Values from experiment

[experimental] SrIn2S4 (Fddd): unit cell = a = 13.02 Å, b = 20.901 Å, c = 21.12 Å, 25.66 Å³ per atom
[experimental] MgPb2WO6 (Pnma): unit cell = a = 11.406 Å, b = 7.944 Å, c = 5.687 Å, 12.88 Å³ per atom
[experimental] Na2H16SO12 (P-1, 293 K): unit cell = 8.45 Å³ per atom
[experimental] Ca5P8 (C2/m): unit cell = a = 6.899 Å, b = 11.883 Å